How wide is the band gap in SnSe0.8Te0.2? It's approximately 0.6 eV.

The conduction band of ZnCdSe₂ lies 2.1 eV above its valence band.

With a band gap of 1.92 eV, Cs₂MgSn₃Se₈ is a semiconductor.

How wide is the band gap in Zn₄B₆O₁₂Se? It's 4.42 eV.

NaInS0.5Se1.5 is a semiconductor whose band gap is around 2.48 eV.

Consider GaTe0.6Se0.4, which has a band gap of approximately 1.78 eV.